It takes around 6.2 eV to lift an electron across the energy gap of KNiF₃. E_g(K₂PdCl₄) = 1.83 eV. KCu₄Se₃ is a metal, with no energy gap. The conduction band of KBiSe₂ (alloy) lies about 0.84 eV above its valence band. It takes 0.95 eV to lift an electron across the energy gap of KMnCuTe₂. The valence and conduction bands of KSbS₂ are separated by about 1.67 eV.